Experimental results

- ThS (Fm-3m): bulk modulus (measured) 145 GPa
- SrRuO3 (Pnma, polycrystal): bulk modulus (measured) 171.5 GPa
- Se (P3221): bulk modulus (measured) 14.9 GPa
- Co (P63/mmc): bulk modulus (measured) 191 GPa